Bandgap
- BiRh: 0 eV
- NaBiMo1.5W0.5O8: 3.13 eV